Reported measurements

formula & method & value [meV/%] \\
\hline
ZrSe3 (P21/m): Shift of the A exciton (lowest direct transition, near 1.75 eV, not the indirect gap) per 1% uniaxial tensile strain along the b axis [010], for 0 to 0.65% strain; positive is a blueshift. Main flake, 16 nm thick; the 11 flakes studied span about 60 to 95 meV/% & experiment & 95.7 \\